Laboratory data

MnRuP (P-62m, powder, hexagonal Fe2P-type, 300 K) was studied experimentally, and its unit cell equals a = 6.257 Å, c = 3.523 Å.
CuBi0.99Pb0.01TeO (P4/nmm) was studied experimentally, and its unit cell equals a = 4.042 Å, c = 9.54 Å.
Tm3Ni2In4 (P-6, powder) was studied experimentally, and its unit cell equals a = 7.668 Å, c = 3.681 Å.
As measured, C10H7N3 (P-1, 114 K) is found to have a unit cell of 10.36 Å³ per atom.
As measured, CuAlO2 (R-3m, 3-layer polytype, powder) is found to have a unit cell of a = 2.86 Å, c = 16.94 Å.
NdCuAs2 (P4/nmm, powder) was studied experimentally, and its unit cell equals c = 10.016 Å.
C4HN5 (P21/c, 200 K) was studied experimentally, and its unit cell equals 12.72 Å³ per atom.
Gd6FeBi2 (P-62m, 120 K) was studied experimentally, and its unit cell equals a = 8.352 Å, c = 4.237 Å, 28.44 Å³ per atom.
DyWClO4 (C2/m) was studied experimentally, and its unit cell equals a = 10.252 Å.
As measured, Cs3MgH5 (I4/mcm) is found to have a unit cell of a = 8.402 Å, c = 12.695 Å, 24.90 Å³ per atom.
Sb8Te9 (R-3m, 293 K) was studied experimentally, and its unit cell equals a = 4.274 Å, c = 102.69 Å, 31.85 Å³ per atom.
As measured, C8H20AuF6N4P (C2/m, 90 K) is found to have a unit cell of 9.40 Å³ per atom.
CdC6O2N10H8 (Fdd2, 293 K) was studied experimentally, and its unit cell equals a = 15.916 Å, b = 19.127 Å, c = 8.201 Å, 11.56 Å³ per atom.
La2(WO4)3 (C2/c, powder) was studied experimentally, and its unit cell equals a = 7.871 Å, b = 11.828 Å, c = 11.643 Å.
LaMnO3 (Pnma, 298 K) was studied experimentally, and its unit cell equals a = 5.747 Å, b = 7.693 Å, c = 5.537 Å, 12.24 Å³ per atom.
As measured, Ni2MnSn (Fm-3m, L2_1 Heusler, 300 K) is found to have a unit cell of a = 6.05 Å.
As measured, Th4(HSO4)2(SO4)7 (I-42d) is found to have a unit cell of a = 13.277 Å, c = 13.628 Å.
As measured, NdPtSn (P-62m, powder) is found to have a unit cell of a = 7.535 Å, c = 4.106 Å.
NiS (R3m) was studied experimentally, and its unit cell equals a = 9.619 Å, c = 3.15 Å, 14.02 Å³ per atom.
CeAl3 (P63/mmc, powder) was studied experimentally, and its unit cell equals a = 6.545 Å, c = 4.609 Å.
As measured, Co2P (P-62m, powder) is found to have a unit cell of a = 5.722 Å, c = 3.476 Å.
MgTe (P63mc) was studied experimentally, and its unit cell equals a = 4.52 Å, c = 7.33 Å, 32.42 Å³ per atom.
As measured, Al1.8Ga0.2O3 (R-3c) is found to have a unit cell of a = 4.783 Å, c = 13.041 Å.
LiFePO4 (Pnma, olivine, Pnma setting, 300 K) was studied experimentally, and its unit cell equals a = 10.33 Å, b = 6.006 Å, c = 4.69 Å.